Some typical values of the band gap are 1.4 eV for Ag5IO6, 4.37 eV for LiIO3, 0.14 eV for BiI, 6.2 eV for KI, 2.53 eV for C5H6IN3O2 and 3.1 eV for La3Ge2S8I.